La2CuSbS5 exhibits a band gap of about 2.06 eV. BaCu2S2's band gap is 2.3 eV. For Cu2Sn0.5Si0.5S3, the band gap is about 1.4 eV. For CuInS0.4Se1.6, the band gap is approximately 0.99 eV. The band gap of Cu is 0 eV, as it is metallic. Cu3TaS4's band gap is about 2.75 eV.